BaZn2As2
Band-gap energy: 0.23 eV

LiZnN
Band-gap energy: 1.98 eV

ZnSb
Band-gap energy: 0.56 eV

Ba2ZnS3
Band-gap energy: 3.18 eV

ZnSb2O6
Band-gap energy: 3.38 eV

LaZn
Band-gap energy: 0 eV

Zn0.24Ga0.76N0.76O0.24
Band-gap energy: 2.78 eV

ZnTa2O6
Band-gap energy: 4.36 eV

Zn2GeO4
Band-gap energy: 4.68 eV

BaHf0.64Zr0.36S3
Band-gap energy: 1.96 eV